Band gap
- Pb0.91Ge0.09Se: 0.28 eV
- PbGa2S4: 2.38 eV
- CsPb2Cl5: 4.27 eV
- RbPb2Br5: 3.51 eV
- Li2PbSiS4: 2.51 eV
- PuPd3: 0 eV
- YPd3: 0 eV
- Pd4Se: 0 eV
- PdSb2: 0 eV
- LaPd2Ge2: 0 eV